Take the bandgap of CdTm2S4 to be around 2.4 eV. The conduction band of cadmium metasilicate lies 5.1 eV above its valence band. LiCdP is a semiconductor with a bandgap of about 1.3 eV. Li2Cd3(SeO3)4 is a wide-gap material whose bandgap is 4.88 eV.